Reported measurements

Fe2GeO4 (Fd-3m, powder, 293 K): Resistance to hydrostatic compression, as the adiabatic bulk modulus (-V dP/dV) times the molar volume, at room temperature; with 44.80 cm3/mol this is a bulk modulus of 1.85 Mbar (185 GPa) | measured | value 82.9 Mbar cm3/mol